Energy gap
- Rb₂Gd₄Cu₄S₉: 1.94 eV
- YCuOSe: 2.58 eV